KHgAs
Band-gap energy: 0.14 eV

Cs₂HgSe₂
Band-gap energy: 2.9 eV

Hg₂TeBr₃
Band-gap energy: 2.03 eV

Hg₃Zr
Band-gap energy: 0 eV

C₄H₁₉Cs₁₉Hg₇N₄Se₁₉
Band-gap energy: 2.1 eV

Hg0.316Cd0.684Se
Band-gap energy: 1.03 eV

HgSn
Band-gap energy: 0 eV

Tl₂Hg₃S₄
Band-gap energy: 2.05 eV

holmium orthoferrite
Band-gap energy: 2.07 eV

holmium chromite
Band-gap energy: 3.29 eV